Pb3Se2Br2
Energy gap: 1.48 eV

Pb2Pd(SeO3)2Cl2
Energy gap: 1.96 eV

PbTe0.6Se0.35S0.05
Energy gap: 0.31 eV

PbCO3
Energy gap: 4.4 eV

PbO2
Energy gap: 1.7 eV

YPd2Pb
Energy gap: 0 eV

CsPbBr1.5Cl1.5
Energy gap: 2.72 eV

PbBi4Te7
Energy gap: 0.2 eV

PbSeO4
Energy gap: 4.3 eV

Pd17Se15
Energy gap: 0 eV